Experimental results

ThO2 (Fm-3m, powder): Relative cell volume V/V0 of the fluorite phase under 31.39 GPa at room temperature (below 1: smaller than at ambient pressure) | measured | value 0.8906 ratio to ambient volume